Table 9. Band gap of some solids
Material	E_g (eV)
MnP4 (C2/c)	0.28
lithium hexathiohypodiphosphate	3.74
rhodium diphosphide (RhP2)	1.0
K2BaP2S6	4.1
Mg3Pb3TeP2O14	4.96
LaRu4P12	0
nickel(II) phosphate (Ni3(PO4)2)	4.74
RbPAuSe3	1.95
As0.72P0.28	0.17
LiMgP	2.43